Measured properties

[lab-measured] ZrCu (Pm-3m): Monoclinic angle beta of the Cm martensite formed by quenching CsCl-type CuZr (the corresponding angle is 90 degrees in the cubic parent): value = 105.1 degrees
[lab-measured] AgC4N3 (Ima2, powder): Torsion angle between the two interpenetrating nets of a layer (the layer rippling, 2*atan[2(y_N2 - 1/2)b/c]) under a hydrostatic pressure of 0.615 GPa, down from 62.14 degrees at 0.118 GPa; a smaller angle means flatter layers: value = 61.01 degrees
[lab-measured] LaScO3 (Pnma, powder, 295 K): ScO6 octahedral tilt angle, (180° - mean Sc-O-Sc angle)/2, with 80% of the La replaced by Y (up from 15.5° in LaScO3): value = 19.6 degrees